Y2GdSbO7 is a semiconductor with an energy gap of 2.44 eV.

DyMn2O5 possesses an energy gap of around 1.78 eV.

With an energy gap of 1.87 eV, Pr4Se3O4 is a semiconductor.

The energy gap in La2NiO4 amounts to around 4.0 eV.

NbO2F exhibits an energy gap of about 3.2 eV.

The valence and conduction bands of Y2Mo4O15 are separated by 3.5 eV.